Arsenious sulfide (As₂S₃) (Eg = 2.5 eV) is a semiconductor. NdOs₄As₁₂ is a metal, with no bandgap. Going from Ba₂As₂S₅ to AsI₃(S₈)₃, the bandgap rises from 2.02 eV to 2.31 eV. The bandgap in iron arsenide sulfide (FeAsS) amounts to 0.78 eV. LaZnAsO exhibits a bandgap of about 1.5 eV.